| Material | Band-gap energy (eV) |
|---|---|
| zirconium oxide (ZrO2) | 5.8 |
| BaSrTa2(NO2)2 | 1.95 |
| zirconium pyrovanadate (ZrV2O7) | 2.05 |
| Ti0.997V0.003O2 | 3.16 |
| La3WO6Cl3 | 3.84 |
| gadolinium titanate | 3.5 |